According to lab measurements, Zn0.90Mg0.10O (P63mc, wurtzite, 300 K) has a unit cell of a = 3.25 Å, c = 5.212 Å.
According to lab measurements, MnV6H20C4N4O18 (P-1, 293 K) has a unit cell of 9.98 Å³ per atom.
In the laboratory, ScAl (Pm-3m) shows a unit cell of a = 3.388 Å.
In the laboratory, PdH (Fm-3m, powder, 100 K) shows a unit cell of a = 4.095 Å.
In the laboratory, PbF4 (I4/mmm) shows a unit cell of a = 4.247 Å, c = 8.03 Å, 14.48 Å³ per atom.
According to lab measurements, TlAgSe2 (P-31m) has a unit cell of a = 9.7 Å, c = 8.25 Å, 28.01 Å³ per atom.
According to lab measurements, CaSi2(BO4)2 (Pnma, powder, 298 K) has a unit cell of b = 7.734 Å.
According to lab measurements, AgCF3SO3 (R-3) has a unit cell of a = 5.312 Å.
According to lab measurements, Te3SeO8 (P-1) has a unit cell of 14.64 Å³ per atom.
According to lab measurements, ThB4Mo (Cmmm) has a unit cell of a = 7.481 Å, b = 9.658 Å, c = 3.771 Å, 11.35 Å³ per atom.
According to lab measurements, Rb3Sb2Br9 (P-3m1) has a unit cell of a = 7.939 Å, c = 9.718 Å, 37.89 Å³ per atom.
In the laboratory, NdC6N9 (Cmcm) shows a unit cell of a = 7.878 Å, b = 11.446 Å, c = 10.155 Å, 14.31 Å³ per atom.
In the laboratory, VCrGaC (P63/mmc, 295 K) shows a unit cell of a = 2.916 Å, c = 12.744 Å.
According to lab measurements, RbLuO2 (R-3m) has a unit cell of a = 3.4 Å, c = 19.15 Å, 15.98 Å³ per atom.
According to lab measurements, C6H4N2O4 (P21/c) has a unit cell of a = 5.684 Å.
In the laboratory, Ag2ZnMnF7 (Imma) shows a unit cell of a = 7.408 Å.
In the laboratory, C11H7BrO3 (P-1, 300 K) shows a unit cell of 11.71 Å³ per atom.
In the laboratory, C4HN5 (P21/c, 110 K) shows a unit cell of 12.52 Å³ per atom.
In the laboratory, NaC (I41/acd) shows a unit cell of a = 6.757 Å, c = 12.701 Å, 18.12 Å³ per atom.
In the laboratory, TeO2 (P43212, powder) shows a unit cell of a = 4.809 Å, c = 7.61 Å.
In the laboratory, Yb2Cu4As3 (P-62m) shows a unit cell of a = 13.307 Å, c = 4.009 Å, 17.08 Å³ per atom.
In the laboratory, UH14C4S2N2O11 (C2/c, 150 K) shows a unit cell of 9.39 Å³ per atom.
In the laboratory, Fe2.97GeTe2 (P63/mmc, 295 K) shows a unit cell of a = 4.024 Å, c = 16.329 Å.
According to lab measurements, Ni0.8Co1.2B (I4/mcm, nanostructure, 293 K) has a unit cell of a = 5.007 Å, c = 4.213 Å.
In the laboratory, ZrTe3 (P21/m, powder) shows a unit cell of a = 5.892 Å, b = 3.923 Å, c = 10.097 Å.
In the laboratory, CsMnAs (P4/nmm, powder, 10 K) shows a unit cell of a = 4.417 Å.
According to lab measurements, Sr2PdO3 (Immm, powder, 295 K) has a unit cell of a = 3.531 Å.
According to lab measurements, Mo0.8Ta0.2Se2 (P63/mmc) has a unit cell of a = 3.325 Å, c = 12.86 Å.
According to lab measurements, Ba0.8Sr0.2MoO4 (I41/a) has a unit cell of a = 5.52 Å.
In the laboratory, CoC6O4N5H13Cl2 (P-1, 298 K) shows a unit cell of 10.00 Å³ per atom.
According to lab measurements, Na3AlH6 (P21/c, powder, monoclinic cryolite, P21/n setting) has a unit cell of a = 5.39 Å, b = 5.514 Å, c = 7.725 Å.
According to lab measurements, Ni3V2O8 (Cmce) has a unit cell of a = 5.936 Å, b = 11.42 Å, c = 8.24 Å.